As measured, MgB2 (P6/mmm, powder, in the basal plane, 250 K) is found to have a linear thermal expansion coefficient of 5.4 10⁻⁶/K. As measured, Fe (Im-3m, 298 K) is found to have a linear thermal expansion coefficient of 11.8 10⁻⁶/K. As measured, ZrNiSn (F-43m, 313 to 963 K) is found to have a linear thermal expansion coefficient of 12.1 10⁻⁶/K. V2GeC (P63/mmc, powder, in the basal plane, 298 to 1073 K) was studied experimentally, and its linear thermal expansion coefficient equals 6.9 10⁻⁶/K. Ca3TaGa1.5Al1.5Si2O14 (P321, in the basal plane, 295 to 1473 K) was studied experimentally, and its linear thermal expansion coefficient equals 8.44 10⁻⁶/K. As measured, Nd0.01Yb0.99VO4 (I41/amd, in the basal plane, 295 K) is found to have a linear thermal expansion coefficient of 2.5 10⁻⁶/K. SiC (P63mc, 4-layer polytype, in the basal plane, 300 K) was studied experimentally, and its linear thermal expansion coefficient equals 2.282 10⁻⁶/K. As measured, TiC0.8N0.2 (Fm-3m, 298 to 1273 K) is found to have a linear thermal expansion coefficient of 8.31 10⁻⁶/K.